| composition | resistivity [μΩ cm], measured |
|---|---|
| Mn5Ge3 (P63/mcm, 320 K) | 245 |